Laboratory data

composition & method & value [holes per Ni vacancy] \\
\hline
NiS (P63/mmc): Approximate number of holes that each Ni vacancy adds, as an acceptor, in the low-temperature antiferromagnetic phase of NiAs-type NiS. The hole density rises in proportion to the vacancy density & experiment & 2 \\